Eg(InSbSe3) = 1.1 eV.

HoNi0.92Sb is a narrow-gap material. Its bandgap is approximately 0.15 eV.

Consider Cs4MnSb2Cl12, which has a bandgap of 2.98 eV.

Ga0.2In0.8Sb has a bandgap of 0.23 eV.